formula & method & optical gap [eV] \\
\hline
WS2 (P63/mmc, nanostructure, 1 layer, photoluminescence, 5 K) & experiment & 2.09 \\
Cs2In2Cl6 (I4/m, charge-ordered distorted double perovskite, optical absorbance in diamond anvil cell, 300 K) & experiment & 2.9 \\